composition	unit cell (experimental)
Ti2.988Sn0.996Fe0.02 (Pm-3n)	a = 5.24 Å
TiCr2 (Fd-3m)	a = 6.91 Å
PuB (Fm-3m)	a = 4.92 Å, 14.9 Å³ per atom
RbPaO3 (Pm-3m)	a = 4.37 Å
EuB8O15 (P21, 100 K)	12.1 Å³ per atom
TbAgZnAs2 (P-3m1)	a = 4.22 Å, c = 6.82 Å
CsCu2Cl3 (Cmcm)	a = 9.49 Å, b = 11.88 Å, c = 5.61 Å, 26.4 Å³ per atom
CuSe2 (Pa-3)	a = 6.12 Å